CsAu is a semiconductor. Its band gap is around 2.5 eV. What is the band gap of Cs₂Ga₂S₅? It is about 2.91 eV.